{"formula": "NaCu2O2 (Pnma, isostructural to LiCu2O2, for Cu)", "source": "measured", "ordered moment [μB]": 0.64}
{"formula": "CeRhAl4Si2 (P4/mmm, at 3.2 K, by neutron diffraction, on a powder, for Ce)", "source": "measured", "ordered moment [μB]": 1.14}
{"formula": "YFe10Mo2 (I4/mmm, for Fe, 6 K)", "source": "measured", "ordered moment [μB]": 1.9}
{"formula": "Co4Nb2O9 (P-3c1, the larger of two Co sites' moments, at 5 K, by neutron diffraction, on a powder, for Co)", "source": "measured", "ordered moment [μB]": 2.52}
{"formula": "Tb2Ni1.78In (P4/mbm, for Tb, 1.6 K)", "source": "measured", "ordered moment [μB]": 7.55}
{"formula": "Ba2PrCu3O7 (Pmmm, at a low temperature, by neutron diffraction, on a polycrystal, for Pr)", "source": "measured", "ordered moment [μB]": 0.74}
{"formula": "RbNiCl3 (P63/mmc, for Ni)", "source": "measured", "ordered moment [μB]": 1.3}
{"formula": "HfFe6Ge6 (P6/mmm, powder, for Fe)", "source": "measured", "ordered moment [μB]": 1.9}
{"formula": "KRuO4 (I41/a, estimated from a single weak magnetic reflection, at 3.5 K, by neutron diffraction, on a powder, for Ru)", "source": "measured", "ordered moment [μB]": 0.57}
{"formula": "NdSiRu (P4/nmm, by neutron diffraction, for Nd)", "source": "measured", "ordered moment [μB]": 2.8}
{"formula": "EuCr2As2 (I4/mmm, give or take 0.4, by neutron diffraction, for Cr)", "source": "measured", "ordered moment [μB]": 1.7}
{"formula": "CuMnO2 (P-1, powder, triclinic low-temperature crednerite (C-1 setting), for Mn, 4 K)", "source": "measured", "ordered moment [μB]": 3.03}
{"formula": "FeP (Pnma, powder, orthorhombic MnP-type, for Fe)", "source": "measured", "ordered moment [μB]": 0.4}
{"formula": "Fe3Sn (P63/mmc, for Fe, 2 K)", "source": "measured", "ordered moment [μB]": 2.27}
{"formula": "NaMnO2 (C2/m, powder, for Mn)", "source": "measured", "ordered moment [μB]": 2.92}
{"formula": "UPt3 (P63/mmc, hexagonal MgCd3-type, for U)", "source": "measured", "ordered moment [μB]": 0.018}
{"formula": "Sr3NbFe3Si2O14 (P321, powder, for Fe, 1.8 K)", "source": "measured", "ordered moment [μB]": 3.87}
{"formula": "Ca2NiWO6 (P21/c, powder, for Ni, 10 K)", "source": "measured", "ordered moment [μB]": 1.94}
{"formula": "Ca2CrSbO6 (P21/c, powder, for Cr, 2 K)", "source": "measured", "ordered moment [μB]": 2.564}
{"formula": "TlCo2S2 (I4/mmm, for Co)", "source": "measured", "ordered moment [μB]": 0.82}
{"formula": "CeRu2Ge2 (I4/mmm, powder, for Ce, 1.5 K)", "source": "measured", "ordered moment [μB]": 1.98}
{"formula": "UNiAs2 (P4/nmm, for U, 7.5 K)", "source": "measured", "ordered moment [μB]": 1.85}
{"formula": "PrAgSb2 (P4/nmm, give or take 0.1, at 1.4 K, by neutron diffraction, on a powder, for Pr)", "source": "measured", "ordered moment [μB]": 2.95}
{"formula": "HoAu2 (I4/mmm, powder, for Ho)", "source": "measured", "ordered moment [μB]": 6.4}